The band gap of AlP is 2.45 eV.

Consider Si₄P₄Ru, which has a band gap of approximately 1.9 eV.

As0.41P0.59 is a narrow-gap material with a band gap of 0.19 eV.

The band gap of BP is 2.0 eV.

What is the band gap of Rb₄GeP₄S₁₂? It is 3.0 eV.

SrTi(PO₄)₂ has a 3.6 eV band gap.